Sr₂YTaO₆'s gap is around 4.7 eV. SrBi₂Ta₂O₉ has a 4.0 eV gap.